Table 5. Bandgap of some solids
Material	E_g (eV)
Bi₄B₂O₉	3.02
Mn(BiTe₂)₂	0.17
AgPbBiSe₃	0.48
Bi0.3Sb1.7Te3	0.2